Ti4O7 (P-1): V content x in (Ti1-xVx)4O7 (V as at.% of the metal sites) above which the low-temperature phase with ordered Ti3+-Ti3+ pairs no longer forms, leaving only the disordered-pair and metallic phases; V stabilises the disordered-pair phase against the ordered one by measurement -> value 0.35 at.% V
Ta2Ni (I4/mcm, polycrystal, 1473 K): Solubility limit of V in Ta2Ni at 1200 °C, as a share of all atoms: V content of the Ta2Ni phase (66.1 at.% Ta, rest Ni) in equilibrium with bcc Ta and Ni6Ta7; the site V occupies was not determined by measurement -> value 0.9 at.% V